Energy gap
- AgCNO: 4.0 eV
- AgInSe2: 1.23 eV